formula & method & unit cell \\
\hline
HgBa2CaCu2O6.22 (P4/mmm) & experiment & a = 3.86 Å, c = 12.68 Å \\
La2(WO4)3 (C2/c) & experiment & a = 7.87 Å, b = 11.84 Å, c = 11.65 Å \\
NbI2O (C2) & experiment & a = 15.18 Å, b = 3.92 Å, c = 7.52 Å \\
Eu2Pt2In (C2/c) & experiment & a = 10.17 Å \\